Forbidden gap
- Cu2MnGeS4: 2.21 eV
- Cu0.65Ga0.615Ge0.375S2: 2.36 eV
- Ag2ZnGeS4: 2.5 eV
- Sr0.25Pb1.75GeSe4: 1.45 eV
- germanium(IV) selenide (GeSe2): 2.5 eV
- dicobalt germanide (Co2Ge): 0 eV